The band gap is 0 eV for V3In, 1.13 eV for CuGa0.25In0.75Se2, 0.22 eV for InTe, 0.7 eV for InAs0.66P0.34, 4.64 eV for Ba2In2Si3O10S, 2.19 eV for Ga0.8In1.2Se3, 0.9 eV for Cu0.68Ag0.3InTe2, 0.72 eV for Ga0.5In0.5As, 3.9 eV for NaInO2 and 0.99 eV for CuInS0.4Se1.6.